For cobalt digermanide (CoGe2), the bandgap is zero. Take the bandgap of cobalt triphosphide (CoP3) to be around 0.43 eV. The bandgap of EuCo2Si2 is 0 eV, as it is metallic. Ti3Co has a bandgap of 0 eV. It is a metal. Co3Th7 is metallic, so its bandgap is 0 eV. Zr2Co is a metal, with no bandgap. Cobalt diphosphide is characterized by a bandgap of about 0.34 eV. How wide is the bandgap in La2CoIrO6? It's around 0.26 eV. LuGa5Co has a bandgap of 0 eV. It is a metal. The accepted value for the bandgap of Li2Co(WO4)2 is 2.96 eV.